What is the band gap of Au5Ba? It has none, as it is a metal.

Cs2Au2Br6's band gap is 1.6 eV.

For AuMn, the band gap is zero.

B12As2 is known to have a band gap of 3.47 eV.

The band gap of CsFe2As2 is 0 eV, as it is metallic.

Boron monoarsenide is a semiconductor. Its band gap is 1.82 eV.